yttrium platinum antimonide (YPtSb)
Band gap: 0.16 eV

PrPt₂B₂C
Band gap: 0 eV

CePt
Band gap: 0 eV

GePtYb
Band gap: 0 eV